Some typical values of the band gap are 2.38 eV for MgY₂S₄ and 3.18 eV for AgYSiS₄.